Zn3GaInS6's gap is 3.26 eV. For Sr2ZnTeO6, Eg = 4.14 eV. LaMgZn2 is a metallic conductor, and has no gap. ZnSnP14 is characterized by a gap of around 1.6 eV. The gap of CaMgZnN2 (2.45 eV) is narrower than that of zinc thioaluminate (ZnAl2S4) (3.42 eV).